RbAgSe4 is known to have a gap of approximately 1.58 eV.

Going from Rb2PtI6 to RbLaTa2O7, the gap rises from 1.33 eV to 3.88 eV.

Rb2Cd(SeO3)2 is a wide-gap material with a gap of 4.75 eV.